CeCuAl3
Band gap: 0 eV

CeAuAl3
Band gap: 0 eV

Ce2Zn17
Band gap: 0 eV

CeRh3
Band gap: 0 eV